It takes 0.9 eV to lift an electron across the band gap of dichromium trisulfide.

What is the band gap of chromium sulfide bromide (CrSBr)? It is about 1.5 eV.

CrBe12 is metallic, so its band gap is 0 eV.

Chromium antimony trisulfide is characterized by a band gap of 0.9 eV.